| Compound | Band gap (eV) |
|---|---|
| Si₄Al₂O₂N₆ | 6.2 |
| LaIrSi | 0 |
| SiZr₃ | 0 |
| Cr₅Si₃ | 0 |
| ReSi1.75 | 0.15 |
| ZrSi | 0 |